BaGe7P12's bandgap is 1.6 eV.

GeV4S8 (F-43m) is known to have a bandgap of around 0.3 eV.